When MnTiO3 (R-3, at 2 K, by inelastic neutron scattering) is measured, the highest magnon energy is 11 meV.